SrNdCuS3 has an energy gap of around 1.94 eV. The energy gap is 2.65 eV in Nd2S3, against 0.48 eV in NdTe2. The energy gap in NdGaO3 amounts to around 3.8 eV. For NdZnAsO, $E_g$ = 1.9 eV. What is the energy gap of CsNdNb2O7? It is 3.64 eV.